Some typical values of the band gap are 5.7 eV for GGG and 0 eV for Ti₄Ir₂O.